Table 4. Bandgap of some solids
Material	E_g (eV)
Ba₂SnS₅	2.38
Ba₂YGaTe₅	1.08
BaF₂	10.59
BaCo₂As₂	0
Ba₈Si₄₆	0
LiBa₂GaS₄	3.54